Reported measurements

| composition | value [nm], measured |
|---|---|
| LiNbO3 (R3c): Peak wavelength of the lowest spin-allowed crystal-field absorption band (4A2 to 4T2) of dilute Cr3+ on the Nb site of LiNbO3, in crystals co-doped with over 4.5% Mg to put Cr on that site; for Cr3+ on the Li site the band peaks at 654 nm | 715 |
| NbRu (P4/mmm, 1148 K): Lattice constant a of the tetragonal (beta') phase of NbRu at 875 °C, just below its transition from the CsCl-type phase (one-formula-unit cell) | 0.3106 |